Table 3. Energy gap of some solids
Material	Eg (eV)
UMn₂Ge₂	0
K₂Hg₃Ge₂S₈	2.7
LiGe₂N₃	4.16
Y6Ge2.5S14	1.71